formula & method & value [mol% ZnO] \\
\hline
SnO2 (P42/mnm, polycrystal): Approximate solid-solubility limit of ZnO in rutile SnO2 ceramics sintered up to 1500 degC, in mol% ZnO; above this amount a second phase appears & experiment & 1 \\